The band gap is 5.6 eV for In(PO3)3, 3.5 eV for indium gallium zinc oxide, 0 eV for InMo3Se3, 1.92 eV for Ba2InSbSe5, 2.8 eV for Ba3In2O6 and 0 eV for EuIr2Si2.